Another example is lanthanum aluminate (LaAlO₃), with a band gap of 5.6 eV.

Bismuth iron chromium oxide (Bi₂FeCrO₆) (Eg = 1.5 eV) is a semiconductor.

The band gap in Ba₃In₂Ag₂Se₂O₅ amounts to 1.44 eV.

Sr₂GeGa₂S₆O's band gap is approximately 3.15 eV.

The band gap in IGZO (InGaZnO₄) amounts to 3.5 eV.

The band gap in thulium chromite (TmCrO₃) amounts to approximately 3.29 eV.